Laboratory data

| formula | highest zone-centre phonon [cm⁻¹], lab-measured |
|---|---|
| LiBC (P63/mmc, powder, 295 K) | 1170 |
| LaCo2P2 (I4/mmm) | 348 |
| Fe2TeO6 (P42/mnm, ceramic, inverse trirutile) | 785 |
| Ta2NiS5 (Cmcm, the highest Raman-active mode, by Raman scattering, on a single crystal) | 393 |
| CoAl2O4 (Fd-3m) | 755 |
| Cs2PtBr4 (P4/mmm, powder) | 229 |
| GaAs (F-43m) | 268 |
| LiZnP (F-43m) | 363 |
| Co0.6Zn0.4Fe2O4 (Fd-3m) | 686 |
| NaAuC2 (P4/mmm, powder) | 2000 |
| CuSe2Cl (P21/c, powder) | 250 |
| NaBH4 (Fm-3m, powder, crystalline NaBH4) | 2330 |
| PdSe2 (Pbca, orthorhombic puckered pentagonal layered, 300 K) | 272 |
| Na0.83Ca0.14Sc0.87Fe0.07Mn0.04Al0.01Ti0.01Si2O6 (C2/c) | 1090 |
| WS1.53Se0.47 (P63/mmc, monolayer, monolayer TMD alloy) | 415 |
| ZnS (F-43m) | 277 |